| Material | Band gap (eV) |
|---|---|
| copper diselenide | 0 |
| CsCuPSe3 | 2.44 |
| Bi1.5Sb0.5Te1.7Se1.3 | 0.24 |
| Bi2Pd(SeO3)4 | 2.06 |